For HfOsP, the band gap is zero.

Rh₂P has no band gap: it is a metal.

Cs₅P₅Se₁₂ exhibits a band gap of 2.17 eV.

Ag₅P(S₂Cl)₂ is known to have a band gap of about 2.71 eV.